Table 6. Gap of some solids
Material	Eg (eV)
AlN	6.2
Gd₃Al₅O₁₂	5.87
Co₂CrAl	0
Ca₃Al₂Ge₃O₁₂	6.0
LaAlO₃	5.6
Am	0
Ar	14.2
NaSnAsS₄	2.17
UAsS	0
IrAs₂	1.0